| Material | Band gap (eV) |
|---|---|
| Cu₄SnS₄ | 0.92 |
| CuBr | 2.99 |
| CuPd | 0 |
| Sr₃Sc₂Cu₂S₂O₅ | 3.14 |